Take the band gap of sodium tetrathiovanadate (Na3VS4) to be around 2.1 eV.

Lu0.5Nd0.5VO4 is a wide-gap material whose band gap is around 3.65 eV.